Take the band gap of C16H24Br2Cl2CuN2 to be 2.09 eV.

The band gap of Li0.9Zn0.1Ge1.9Ga0.1N3 is 3.72 eV.

Manganese silicon nitride (MnSiN2) is known to have a band gap of about 3.5 eV.

The band gap in (NH4)2PtI6 amounts to approximately 1.36 eV.